Laboratory data

composition	unit cell (lab-measured)
CaH12Cl2O6 (P321)	a = 7.88 Å, c = 3.95 Å, 10.1 Å³ per atom
Bi2Pd (I4/mmm)	a = 3.37 Å, c = 12.96 Å
Na3PaF8 (I4/mmm)	a = 5.49 Å, c = 10.97 Å, 13.8 Å³ per atom
Zn3Fe2Se6O18 (P21/c, 293 K)	13.7 Å³ per atom